Reported measurements

When YHSe (P-6m2) is measured, the unit cell is a = 3.833 Å.

Researchers measured NaBrO3 (P213) and found that its unit cell is a = 6.71 Å, 15.11 Å³ per atom.

Researchers measured CoFeCrGe (F-43m, polycrystal) and found that its unit cell is a = 5.771 Å.

Researchers measured CaClF (P4/nmm) and found that its unit cell is a = 3.894 Å, c = 6.818 Å, 17.23 Å³ per atom.

When SrTi0.8Fe0.2O3 (Pm-3m, film) is measured, the unit cell is a = 3.908 Å.

Researchers measured Rb2KVF6 (Fm-3m) and found that its unit cell is a = 8.855 Å.

Researchers measured CaInPt (Pnma) and found that its unit cell is a = 7.28 Å, b = 4.372 Å, c = 8.356 Å, 22.16 Å³ per atom.

Researchers measured MnH16C4Br4N2 (P21/c, 173 K) and found that its unit cell is 13.43 Å³ per atom.

When NaScSe2O6 (Pnma, 298 K) is measured, the unit cell is a = 12.807 Å, b = 5.465 Å, c = 8.141 Å, 14.24 Å³ per atom.

When BH6C6O2F (P21/c, 100 K) is measured, the unit cell is 9.74 Å³ per atom.

When C14H4F5S2 (P-1, 153 K) is measured, the unit cell is 11.87 Å³ per atom.

Researchers measured La10Al5Br4 (I4/mcm, 293 K) and found that its unit cell is a = 8.271 Å, c = 32.835 Å, 29.56 Å³ per atom.

Researchers measured C22H12N6NiS4 (P-1, 293 K) and found that its unit cell is 12.11 Å³ per atom.

Researchers measured AsS (P21/c, 296 K) and found that its unit cell is 24.91 Å³ per atom.

Researchers measured U3Fe2Si7 (Cmmm) and found that its unit cell is a = 4.02 Å, b = 24.367 Å, c = 4.028 Å, 16.44 Å³ per atom.

Researchers measured YCI (C2/m) and found that its unit cell is b = 3.876 Å, c = 10.411 Å.

Researchers measured H6CN4O (P21/c) and found that its unit cell is 7.95 Å³ per atom.

When EuFe2As1.7P0.3 (I4/mmm, 300 K) is measured, the unit cell is a = 3.891 Å, c = 11.948 Å.

Researchers measured Ba2GdMoO6 (P-1, powder, 5 K) and found that its unit cell is a = 5.939 Å, b = 5.94 Å.

Researchers measured Li2Pt (P6/mmm) and found that its unit cell is a = 4.2 Å, c = 2.655 Å, 13.52 Å³ per atom.

When NaFe0.97Co0.03As (P4/nmm, doped, tetragonal P4/nmm) is measured, the unit cell is c = 7.045 Å.

When LiGaSi2O6 (P21/c, 280 K) is measured, the unit cell is 10.10 Å³ per atom.

When HoMnO3 (P63cm, powder, hexagonal, 298 K) is measured, the unit cell is a = 6.135 Å, c = 11.418 Å.

When B10H13CSN (P21/c) is measured, the unit cell is 10.52 Å³ per atom.

When Nd4S3N2 (Pnnm) is measured, the unit cell is a = 6.352 Å, b = 15.37 Å, c = 3.978 Å.

When KSiHO3 (Cmce) is measured, the unit cell is a = 11.537 Å, b = 9.694 Å, c = 11.245 Å, 13.10 Å³ per atom.

When RbNbTeO6 (Fd-3m) is measured, the unit cell is a = 10.238 Å.

When DyAsO4 (I41/amd) is measured, the unit cell is a = 7.063 Å, c = 6.304 Å, 13.10 Å³ per atom.

Researchers measured Na8Fe2O7 (P21/c) and found that its unit cell is 13.60 Å³ per atom.

When Li5NBr2 (Immm, powder) is measured, the unit cell is a = 6.024 Å, b = 11.796 Å, c = 3.907 Å.

Researchers measured C11H8O3 (C2/c, 291 K) and found that its unit cell is 10.23 Å³ per atom.

Researchers measured HoInAu (P-62m) and found that its unit cell is a = 7.683 Å, c = 3.877 Å, 22.02 Å³ per atom.